Values from experiment

In the laboratory, Cu6Sn5 (C2/c) shows a unit cell of a = 11.022 Å, b = 7.282 Å, c = 9.827 Å.

According to lab measurements, C11H16N2O6Zn (P1, 296 K) has a unit cell of 9.00 Å³ per atom.